Take the band gap of TlPb₂Br₃I₂ to be 2.53 eV.

Cs₄PbBr₆ exhibits a band gap of 3.9 eV.

It takes approximately 0.11 eV to lift an electron across the band gap of Pb0.83Sn0.17Se.

RbPbPSe₄ exhibits a band gap of about 2.07 eV.

The valence and conduction bands of PbSnF₄ are separated by 3.5 eV.

Another example is CsPbBr0.9Cl2.1, with a band gap of 2.72 eV.

RbPb₂Br₅'s band gap is approximately 3.51 eV.

The band gap of Sr0.25Pb1.75GeSe4 is 1.45 eV.

Bi₂Pb has no band gap: it is a metal.

CsPbBr2.7Cl0.3 possesses a band gap of 2.36 eV.